For Cs3Sb2I9, the bandgap is 2.04 eV. It takes 2.07 eV to lift an electron across the bandgap of Cs3Bi2I6Cl3. For KI, $E_g$ = 6.2 eV. $E_g$(Cs3ZnI5) = 4.33 eV.